Take the forbidden gap of ScV0.4P0.6O4 to be 3.61 eV. Thallium antimony sulfide (TlSbS₂) has a wider forbidden gap (1.56 eV) than Ba₄SiSb₂Se₁₁ (1.43 eV). EuPd₂Sb₂ is metallic, so its forbidden gap is 0 eV.